Values from experiment

By experiment, one obtains for Bi2Se3 (R-3m, rhombohedral tetradymite, hexagonal setting) a unit cell of c = 28.7 Å.